## Ca3Cr2(SiO4)3 (Ia-3d)
Measured results
transverse speed of sound: 4.89 km/s

## ZnS (F-43m, from the shear modulus and density)
Measured results
transverse speed of sound: 2.78 km/s

## H2 (P63/mmc, polycrystal, 4 K)
Measured results
transverse speed of sound: 1.14 km/s

## ZrCoBi (F-43m, polycrystal, 295 K)
Measured results
transverse speed of sound: 2.558 km/s

## Zn (P63/mmc, polycrystal, 295 K)
Measured results
transverse speed of sound: 2.44 km/s

## SnO2 (P42/mnm, polycrystal)
Measured results
transverse speed of sound: 3.75 km/s

## GaN (P63mc, from the single-crystal elastic constants)
Measured results
transverse speed of sound: 4.44 km/s

## BaBi1.98Sm0.02Nb2O9 (I4/mmm)
Measured results
transverse speed of sound: 2.585 km/s